Measured properties

## ZnHgAsHO5 (Pnma, 295 K)
Lab-measured results
unit cell: a = 7.68 Å, b = 6.25 Å, c = 8.67 Å, 11.6 Å³ per atom

## H16PdC4S4N8Cl2 (C2/c)
Lab-measured results
unit cell: 11.9 Å³ per atom

## C4H2O3N4Cl2 (P21/c, 100 K)
Lab-measured results
unit cell: 13.0 Å³ per atom

## Rb3Ge4Au (Pmmn)
Lab-measured results
unit cell: a = 6.89 Å, b = 12.42 Å, c = 6.11 Å

## BaEr2NiO5 (Immm)
Lab-measured results
unit cell: a = 3.75 Å, b = 5.74 Å, c = 11.3 Å, 13.5 Å³ per atom

## Mg(BeP)2 (P-3m1, powder)
Lab-measured results
unit cell: a = 3.65 Å, c = 6.22 Å

## Hf0.3Zr0.7Zn2 (Fd-3m)
Lab-measured results
unit cell: a = 7.38 Å

## Sr2IrO4 (I41/acd, tetragonal layered perovskite, 4 K)
Lab-measured results
unit cell: a = 5.48 Å, c = 25.83 Å

## AgYbS2 (Fm-3m)
Lab-measured results
unit cell: a = 5.49 Å

## H12AuC4N (P4/nmm, 93 K)
Lab-measured results
unit cell: a = 7.6 Å, c = 5.43 Å, 8.7 Å³ per atom

## Lu7Te2Pd2 (Imm2)
Lab-measured results
unit cell: a = 3.88 Å, b = 15.19 Å, c = 9.45 Å, 25.3 Å³ per atom

## SmZrF7 (P21)
Lab-measured results
unit cell: 15.9 Å³ per atom

## H6C5N2O3 (P21/c, 296 K)
Lab-measured results
unit cell: 10.0 Å³ per atom

## Sn2P2O7 (P-1, 93 K)
Lab-measured results
unit cell: 15.0 Å³ per atom

## Ba3BP3O12 (Ibca)
Lab-measured results
unit cell: a = 7.07 Å, b = 14.27 Å, c = 22.16 Å, 14.7 Å³ per atom

## Ba2MnWO6 (Fm-3m, powder, cubic double perovskite, 2 K)
Lab-measured results
unit cell: a = 8.19 Å

## BaRu2As2 (I4/mmm, powder, ThCr2Si2-type tetragonal, 300 K)
Lab-measured results
unit cell: a = 4.15 Å, c = 12.25 Å

## Cd2GeAs4 (Pnma)
Lab-measured results
unit cell: a = 7.18 Å, b = 7.42 Å, c = 12.67 Å, 24.1 Å³ per atom

## CeSO (P4/nmm, powder)
Lab-measured results
unit cell: a = 3.84 Å, c = 6.61 Å

## Na2AgSb (Cmcm)
Lab-measured results
unit cell: a = 9.29 Å, b = 7.9 Å, c = 5.77 Å

## Co4P4H23C4N4O17F (Cmcm, 295 K)
Lab-measured results
unit cell: a = 14.9 Å, b = 9.71 Å, c = 13.69 Å, 8.7 Å³ per atom

## CaCu1.86P2 (I4/mmm, 295 K)
Lab-measured results
unit cell: a = 4.02 Å, c = 9.63 Å

## Gd3Pd6Sb5 (Pmmn)
Lab-measured results
unit cell: c = 9.88 Å

## HgPd2Se3 (P-3m1, powder)
Lab-measured results
unit cell: a = 7.31 Å, c = 5.28 Å